YPd2Si2 has a band gap of 0 eV. It is a metal. PdGa5 is a metallic conductor, and has no band gap. The accepted value for the band gap of LaPdBi is around 0.05 eV. PdSc is a metal, with no band gap.